Values from experiment

Measurements on C10H5ClO3 (P-1, 4-layer polytype, 100 K) yield a unit cell of a = 3.823 Å, b = 5.973 Å, c = 18.386 Å.
By experiment, one obtains for H8C3N2O (P21212, 150 K) a unit cell of a = 4.979 Å, b = 10.775 Å, c = 4.576 Å, 8.77 Å³ per atom.